Reported measurements

InAgS2 (Pna21) | experimental | unit cell a = 7 Å, b = 8.27 Å, c = 6.69 Å, 24.2 Å³ per atom
MgSiO3 (Pnma) | experimental | unit cell c = 4.78 Å
CeCo3B2 (P6/mmm) | experimental | unit cell a = 5.06 Å, c = 3.04 Å, 11.2 Å³ per atom
TcBr4 (Pbca) | experimental | unit cell a = 6.32 Å, b = 12.18 Å, c = 14.74 Å
Ba2ErPaO6 (Fm-3m, powder) | experimental | unit cell a = 8.72 Å
C4H4BrF (P21/c, 295 K) | experimental | unit cell 11.6 Å³ per atom
SrPd2Bi2 (P21/m) | experimental | unit cell a = 4.89 Å
La0.33Ba0.67TiO3 (Pm-3m) | experimental | unit cell a = 3.98 Å
TlCo2S2 (I4/mmm) | experimental | unit cell c = 12.96 Å
Cs3Bi2Cl9 (Pnma, 294.2 K) | experimental | unit cell c = 13.2 Å
Dy2Ni2In0.8Ga0.2 (P4/mbm, 295 K) | experimental | unit cell a = 7.36 Å, c = 3.66 Å
KMgAs (P4/nmm) | experimental | unit cell a = 4.55 Å, c = 7.72 Å
RbS (Fm-3m) | experimental | unit cell a = 6.93 Å, 41.6 Å³ per atom
C5H5ON5 (P21/c, 120 K) | experimental | unit cell 8.8 Å³ per atom
SrLa2Fe2O7 (I4/mmm) | experimental | unit cell a = 3.92 Å, c = 20.43 Å
Sr2InPd2 (C2/c) | experimental | unit cell 25.5 Å³ per atom
Cs2CaH4 (I4/mmm) | experimental | unit cell a = 4.6 Å, c = 15.53 Å
Gd2Mo5O18 (Pbcn, 296 K) | experimental | unit cell a = 19.25 Å, b = 9.44 Å, c = 9.34 Å, 17.0 Å³ per atom
Nb0.88Ti0.12FeSb (F-43m, 96.7% dense) | experimental | unit cell a = 5.94 Å
Sb4Br2O5 (P21/c, 293 K) | experimental | unit cell a = 6.61 Å, b = 5.14 Å, c = 13.47 Å
KNaMnSi4O10 (P-1) | experimental | unit cell 13.9 Å³ per atom
Ba2Zn2B6O13 (P-1, 300 K) | experimental | unit cell 12.0 Å³ per atom
Ca5Si2C2O13 (P21/c) | experimental | unit cell 12.9 Å³ per atom
SnTe2Pb (Fm-3m) | experimental | unit cell a = 6.39 Å
Bi0.88Sm0.12Fe0.9Mn0.1O3 (R3c, rhombohedral perovskite, hexagonal setting, 300 K) | experimental | unit cell a = 5.56 Å, c = 13.77 Å
HgS0.302Se0.698 (F-43m) | experimental | unit cell a = 6.01 Å
C2H6N4O2 (P21/c, 296 K) | experimental | unit cell a = 3.62 Å, b = 6.83 Å, c = 9.13 Å
HoAu (Cmcm) | experimental | unit cell a = 3.69 Å, b = 10.84 Å, c = 4.59 Å
Tl2PS3 (Pbca) | experimental | unit cell a = 11.41 Å, b = 16.37 Å, c = 13.32 Å, 25.9 Å³ per atom
PbWO4 (I41/a, 290 K) | experimental | unit cell a = 5.47 Å, c = 12.06 Å, 15.0 Å³ per atom
CdI2 (P3m1) | experimental | unit cell a = 4.24 Å, c = 54.68 Å, 35.5 Å³ per atom
CeB2C2 (P4/mbm) | experimental | unit cell a = 5.4 Å, c = 3.84 Å, 11.2 Å³ per atom